Experimental results

formula & method & heat capacity [J/(mol K)] \\
\hline
Cu0.856Zn0.144 (Fm-3m, 303.64 K) & experiment & 24.61 \\
Te (P3121, at 298 K) & experiment & 25.73 \\
KGd(WO4)2 (C2/c, 300 K) & experiment & 251.2 \\
LiInS2 (Pna21, orthorhombic wurtzite-type (beta-NaFeO2 type), 300 K) & experiment & 92.92 \\
TiAl3 (I4/mmm, powder, 298.15 K) & experiment & 90.48 \\
Eu(CoAs)2 (I4/mmm, 300 K) & experiment & 123.2 \\
BaCl2 (Pnma, 298.15 K) & experiment & 75.09 \\
Sr(NO3)2 (Pa-3, 298.15 K) & experiment & 149.9 \\
LiBO2 (P21/c, 298.15 K) & experiment & 59.8 \\
Sm2Zr2O7 (Fd-3m, 298.15 K) & experiment & 236.2 \\
CsI (Pm-3m, 298.15 K) & experiment & 52.8 \\
Pu2O3 (P-3m1, 298.15 K) & experiment & 117 \\
CaTiO3 (Pnma, 298 K) & experiment & 98 \\
HfC (Fm-3m, 298 K) & experiment & 38.1 \\
CH4N2S (Pnma, 298.15 K) & experiment & 96.88 \\
LiOH (P4/nmm, 298.15 K) & experiment & 49.71 \\
AgIO3 (Pca21, 298.15 K) & experiment & 102.9 \\
Na2O (Fm-3m, 298.15 K) & experiment & 69.09 \\
Nb2SiNi3 (P63/mmc, polycrystal, 295 K) & experiment & 148 \\
Bi (R-3m, 298.15 K) & experiment & 25.5 \\
CrB (Cmcm, polycrystal, 298.16 K) & experiment & 35.9 \\
BaI2 (Pnma, 298 K) & experiment & 77.49 \\
KY(WO4)2 (C2/c, 300 K) & experiment & 247.6 \\
C6Cl6 (P21/c, 298 K) & experiment & 201.2 \\
AuSb2 (Pa-3, 298.15 K) & experiment & 76.02 \\
AlN (P63mc, 300 K) & experiment & 30.1 \\
CoS2 (Pa-3, 298.15 K) & experiment & 68.25 \\
Yb2Ge2O7 (P41212, polycrystal, 298 K) & experiment & 232.4 \\
Eu2O3 (C2/m, 298.15 K) & experiment & 122.3 \\
Al2O3 (R-3c, corundum, 300 K) & experiment & 78.6 \\
KLu(WO4)2 (C2/c, 300 K) & experiment & 229.9 \\
Zn (P63/mmc, 298.15 K) & experiment & 25.4 \\